For Bi2O3 (α), the gap is 2.85 eV.

The gap of MgBi2O6 is 1.8 eV.

The valence and conduction bands of BiOCl are separated by 3.22 eV.

The conduction band of Mg3Sb1.2Bi0.8 lies 0.24 eV above its valence band.